Band gap
- BiCuOS0.5Se0.5: 0.89 eV
- Pr4Se3O4: 1.87 eV